Measured properties

Researchers measured La4Mn2In0.94Ge4 (C2/m, 173 K) and found that its unit cell is a = 16.65 Å, b = 4.42 Å, c = 7.48 Å.
When AgH3C3N2 (Pbca, 293 K) is measured, the unit cell is a = 6.41 Å, b = 6.5 Å, c = 19.95 Å, 11.5 Å³ per atom.